Consider TlFeTe2, which has a band gap of around 0.42 eV. The band gap in Li2GeTeO6 amounts to about 4.65 eV. NaSbTe2 is a narrow-gap material with a band gap of 0.47 eV. The valence and conduction bands of Ba3GeTeS4 are separated by approximately 2.5 eV.